For Ho₂O₃, Eg = 5.3 eV.

KHgSb is a narrow-gap material whose band gap is 0.2 eV.

HgMg₃ is metallic, so its band gap is 0 eV.

Hg₂Na is a metal (Eg = 0 eV).